Lithium metagallate (LiGaO₂) possesses a band gap of 5.6 eV. Take the band gap of Li₂MnSn₃S₈ to be 1.28 eV. What is the band gap of Li0.031Ni0.969O? It is 3.84 eV. With a band gap of 3.1 eV, Li0.1Zn0.9Ge1.1Ga0.9N3 is a wide-gap material. Lithium tantalate (LiTaO₃) is a wide-gap material. Its band gap is 4.7 eV. Another example is trilithium tantalate, with a band gap of 4.65 eV.